The gap is 2.28 eV for Cu0.665Ga0.635Ge0.36S2 and 1.36 eV for iron thiogermanate.